Tl4PbI6 is a semiconductor whose band gap is approximately 2.35 eV.

Pb0.9Cd0.1I2 is known to have a band gap of 2.4 eV.

Ga4Pb4GeS12 is a semiconductor with a band gap of approximately 2.35 eV.

The conduction band of PbBi0.4Sb1.6Te4 lies 0.16 eV above its valence band.